The valence and conduction bands of Cu₃PS₃Se are separated by about 2.06 eV.

The valence and conduction bands of Ba2As2S4.8Se0.2 are separated by around 1.92 eV.